For ytterbium monoselenide, the forbidden gap is 1.35 eV. YbNi₄As₂ is metallic, so its forbidden gap is 0 eV. What is the forbidden gap of NaYbSe₂? It is 1.9 eV. It takes 0.3 eV to lift an electron across the forbidden gap of ytterbium hexaboride (YbB₆). YbCuGe is a metal (E_g = 0 eV). YbPdCu₄ is a metal (E_g = 0 eV).